Cs₂FeAgCl₆ is a semiconductor whose band gap is 1.55 eV.

KBa₂SnS₄Cl has a 2.3 eV band gap.

The band gap of BiOCl (3.22 eV) is narrower than that of CsPb2Cl3.57Br1.43 (4.1 eV).